formula	unit cell (experimental)
YAlO3 (Pnma)	a = 5.329 Å, b = 7.37 Å, c = 5.178 Å